Praseodymium monosilicide (PrSi) is a metal, with no band gap. Pentatantalum trisilicide has a band gap of 0 eV. It is a metal. Manganese silicide (MnSi) is a metal, with no band gap. Ba₈Si₄₆ is a metal ($E_g$ = 0 eV). Consider Cu₆Si₆O₂₄H₁₂, which has a band gap of approximately 3.8 eV. Consider EuCu₂SiS₄, which has a band gap of around 2.36 eV.